Measured properties

Q: What unit cell has been measured for NaNbO2F (Pnma)?
A: a = 5.52 Å, b = 7.819 Å, c = 5.507 Å, 11.88 Å³ per atom.

Task: give the experimental result for Rb3Mo15Se17 (P63/m).
Answer: unit cell a = 9.484 Å, c = 21.006 Å, 23.38 Å³ per atom

Q: What unit cell has been measured for Na2CO3 (C2/m, 295 K)?
A: a = 8.92 Å, b = 5.245 Å, c = 6.05 Å.

Q: What unit cell has been measured for AsPbClO2 (P212121)?
A: a = 6.933 Å, b = 9.923 Å, c = 11.374 Å, 19.56 Å³ per atom.

Q: What unit cell has been measured for Mo9O26 (P2/c)?
A: 13.86 Å³ per atom.

Q: What unit cell has been measured for K2AgSb (C2221)?
A: c = 6.28 Å.

Q: What unit cell has been measured for YbRhIn4 (Pmma)?
A: a = 8.637 Å.

Task: give the experimental result for DyMnO3 (Pnma, 295 K).
Answer: unit cell b = 7.379 Å

Q: What unit cell has been measured for U(SiPt)2 (P4/nmm, 295 K)?
A: a = 4.198 Å, c = 9.69 Å.

Task: give the experimental result for SiO2 (P3221).
Answer: unit cell a = 4.913 Å, c = 5.405 Å, 12.55 Å³ per atom

Task: give the experimental result for Na3SbSeS3 (I-43m, cubic, random Se/S mixing).
Answer: unit cell a = 7.271 Å

Q: What unit cell has been measured for Na6S2ClO8F (Fm-3m)?
A: a = 10.08 Å, 14.22 Å³ per atom.

Q: What unit cell has been measured for Fe2Se3O9 (P63/m, 293 K)?
A: a = 7.872 Å, c = 7.326 Å, 14.04 Å³ per atom.

Q: What unit cell has been measured for Li0.5Zn0.5Ge1.5Ga0.5N3 (Cmc21)?
A: a = 9.528 Å, b = 5.523 Å, c = 5.129 Å.

Q: What unit cell has been measured for Ca3SiCl2O4 (P21/c)?
A: 17.10 Å³ per atom.

Task: give the experimental result for Ba3Sr(SnO3)4 (Pm-3m).
Answer: unit cell a = 4.098 Å

Task: give the experimental result for BaMnFeF7 (P21/c).
Answer: unit cell 13.90 Å³ per atom

Q: What unit cell has been measured for NaF (Fm-3m, 303 K)?
A: a = 4.634 Å, 12.44 Å³ per atom.

Q: What unit cell has been measured for Fe3(PO4)2 (P21/c, powder)?
A: a = 8.883 Å, b = 11.174 Å, c = 6.144 Å.

Task: give the experimental result for SrLi2Nb2O7 (Cmcm).
Answer: unit cell a = 18.007 Å, b = 5.598 Å, c = 5.592 Å, 11.74 Å³ per atom

Task: give the experimental result for CeNiGe3 (Cmmm, powder, SmNiGe3-type orthorhombic).
Answer: unit cell a = 4.138 Å, b = 21.807 Å, c = 4.167 Å

Task: give the experimental result for SnH7Cl3O4 (P21/c).
Answer: unit cell 13.15 Å³ per atom

Task: give the experimental result for Tm6FeSb2 (P-62m).
Answer: unit cell a = 7.997 Å, c = 4.114 Å

Q: What unit cell has been measured for H4C5O3 (P21/c, 293 K)?
A: 10.32 Å³ per atom.

Task: give the experimental result for SmGa2S4 (Fddd).
Answer: unit cell a = 20.745 Å, b = 20.464 Å, c = 12.236 Å

Task: give the experimental result for BiClO (P4/nmm, nanostructure).
Answer: unit cell a = 3.87 Å

Q: What unit cell has been measured for Pb3Sb8S15 (C2/c, 293 K)?
A: a = 13.455 Å, b = 11.723 Å, c = 16.959 Å.

Q: What unit cell has been measured for CH7N7O4 (P-1, 293 K)?
A: b = 7.36 Å.

Task: give the experimental result for GaAsO4 (P3121, 293 K).
Answer: unit cell a = 4.993 Å, c = 11.366 Å, 13.63 Å³ per atom

Q: What unit cell has been measured for NaFe2Mo3O12 (P-1, 293 K)?
A: 14.33 Å³ per atom.

Task: give the experimental result for P3BrCl14 (I4).
Answer: unit cell a = 8.739 Å, c = 12.32 Å

Q: What unit cell has been measured for LuFe2 (Fd-3m)?
A: a = 7.217 Å.